Values from experiment

## VO2 (P21/c, film, monoclinic insulating phase, spectroscopic ellipsometry, 300 K)
Lab-measured results
band gap: 0.65 eV

## WO3 (P21/c, film, monoclinic, UV-Vis-NIR absorption)
Lab-measured results
band gap: 2.96 eV

## PtS2 (P-3m1, few layer, 3.8 nm, 1T layered, STS, 77 K)
Lab-measured results
band gap: 1.03 eV

## SrAlSiH (P3m1, powder, optical absorption)
Lab-measured results
band gap: 0.63 eV

## ZnSnP14 (Pnma)
Lab-measured results
band gap: 1.6 eV

## Al0.7Ga0.3N (P63mc, deep level optical spectroscopy, 297 K)
Lab-measured results
band gap: 4.95 eV

## CuGa0.28In0.72Se2 (I-42d, absorption edge from reflectance and transmittance)
Lab-measured results
band gap: 1.18 eV

## Sb2Se0.7S2.3 (Pnma, optical absorption)
Lab-measured results
band gap: 1.48 eV

## Ca0.99Cu0.01TiO3 (Pnma, UV-vis absorption, 295 K)
Lab-measured results
band gap: 3.0 eV

## Dy2Mo2O7 (Fd-3m, optical conductivity, 10 K)
Lab-measured results
band gap: 0.17 eV

## MgZr0.05Ti0.95O3 (R-3, nanostructure, optical band gap)
Lab-measured results
band gap: 3.66 eV

## CuGa0.13In0.87Te2 (I-42d, optical absorption)
Lab-measured results
band gap: 0.99 eV

## CsPbBr0.3Cl2.7 (Pnma, diffuse reflectance)
Lab-measured results
band gap: 2.86 eV

## AlAgTe2 (I-42d, room-temperature measurement quoted from Tell et al., 300 K)
Lab-measured results
band gap: 2.27 eV

## GaP (F-43m, film, zinc blende, spectroscopic ellipsometry, 300 K)
Lab-measured results
band gap: 2.25 eV

## GaSb (F-43m, zincblende, 4 K)
Lab-measured results
band gap: 0.81 eV

## Zn0.9Ca0.1O (P63mc, film, optical reflectance and transmittance)
Lab-measured results
band gap: 3.34 eV

## NaSbS2 (C2/c, nanostructure, optical transmission)
Lab-measured results
band gap: 1.71 eV

## ZnCu2GeSe4 (I-4, film)
Lab-measured results
band gap: 1.44 eV

## Y0.90Dy0.05Na0.05VO4 (I41/amd, optical absorption / diffuse reflectance)
Lab-measured results
band gap: 3.69 eV

## EuCu2SiS4 (P3221)
Lab-measured results
band gap: 2.36 eV

## Cd0.07Zn0.93O (P63mc, wurtzite, optical absorption, 300 K)
Lab-measured results
band gap: 2.99 eV

## Ba2CoWO6 (Fm-3m, powder, diffuse reflectance)
Lab-measured results
band gap: 2.46 eV

## Tl2In2SeS3 (C2/c, ellipsometry)
Lab-measured results
band gap: 2.19 eV